| Compound | $E_g$ (eV) |
|---|---|
| LiGaO2 | 5.6 |
| Li2B4O7 | 10.1 |
| Li2ZnGeS4 | 4.07 |
| Li2SnS3 | 2.38 |
| LiLaSiS4 | 3.71 |
| Li2CoSnS4 | 2.42 |
| LiBi4Nb3O14 | 3.0 |
| Li2PtO3 | 2.3 |
| Li0.2Zn0.8Ge1.2Ga0.8N3 | 3.16 |
| Li3AlP2 | 2.75 |